Band gap
- CaPd₂As₂: 0 eV
- RuAsS: 1.2 eV
- CuPbAsS₃: 1.33 eV
- diarsenic trisulfide (As₂S₃): 2.5 eV
- B₁₂As₂: 3.47 eV
- Na0.2K0.8AsSe2: 2.07 eV